The bandgap is 2.6 eV in YbV2BiO8, against 0.62 eV in V3O5.

What is the bandgap of V8C7? It has none, as it is a metal.

Lu0.5Dy0.5VO4 is characterized by a bandgap of approximately 3.64 eV.

The bandgap of V6C5 is 0 eV, as it is metallic.

The bandgap in K2V3O8 amounts to about 0.5 eV.

MnV2O6 has a 1.31 eV bandgap.

LaVO4 is a wide-gap material with a bandgap of 3.5 eV.

V5Si3 is a metallic conductor, and has no bandgap.

V3Pt is metallic, so its bandgap is 0 eV.